How wide is the bandgap in Cd₂P₃Cl? It's 1.87 eV.

The valence and conduction bands of Hg₂Cl₂ are separated by 3.5 eV.

Eg(Rb₄CuSb₂Cl₁₂) = 0.9 eV.

How wide is the bandgap in CsMgCl₃? It's 8.5 eV.

Cs₂NaFeCl₆ is a semiconductor whose bandgap is approximately 2.07 eV.

Cs₂SnCl₆ possesses a bandgap of around 3.9 eV.